| Material | E_g (eV) |
|---|---|
| Na3Si17 | 0 |
| sodium tetrathiovanadate | 2.1 |
| NaFe(WO4)2 | 2.3 |
| sodium orthothiostannate | 3.25 |